With a band gap of about 2.22 eV, Hg₃Se₂Br₂ is a semiconductor. Another example is Cs₄GeP₄Se₁₂, with a band gap of approximately 2.0 eV. Nb₂PdSe₅ is a metal (E_g = 0 eV). The band gap of GaTe0.6Se0.4 (1.78 eV) is narrower than that of CuAlSe₂ (2.67 eV). SnZr0.58Ti0.42Se3 is a semiconductor whose band gap is 0.78 eV. The conduction band of Rb₄Pb(PSe₄)₂ lies 2.22 eV above its valence band. The accepted value for the band gap of Cu₃TaSe₄ is approximately 2.35 eV. For In₄Se₃, E_g = 0.65 eV. Another example is LiIn₂CuSe₄, with a band gap of about 1.5 eV.